Reported measurements

According to lab measurements, SnO2 (P42/mnm, film) has an electron affinity of 4.3 eV.